The band gap in Ce3Sb4Au3 amounts to approximately 0.07 eV. Ti3Sb is a metallic conductor, and has no band gap. Rb4CuSb2Cl12 possesses a band gap of about 0.9 eV. The band gap of NaSb3F10 is about 5.0 eV. Take the band gap of KSb5S8 to be 1.82 eV. Take the band gap of Ba2Mn2Sb2O to be 0.59 eV.